Band gap
- LaIn3: 0 eV
- In1.6Ga0.4HgSe4: 1.69 eV
- In0.93Ga0.07As: 0.48 eV
- Ba3In2O6: 2.8 eV
- Ga0.2In1.8Se3: 1.98 eV
- NaInS0.5Se1.5: 2.48 eV
- Ga0.878In0.122As0.113Sb0.887: 0.58 eV
- Ga0.6In0.4Sb: 0.4 eV
- Zn2In2O5: 2.9 eV
- CeInCu2: 0 eV